Potassium vanadium antimonide is metallic, so its band gap is 0 eV. V₃Re₇ is a metallic conductor, and has no band gap. Pb₂V₂Se₂O₁₁ has a band gap of 2.39 eV. What is the band gap of V₃Ni? It has none, as it is a metal. For Rb₂LiVO₄, E_g = 3.8 eV. For K₂V₃O₈, E_g = 0.5 eV.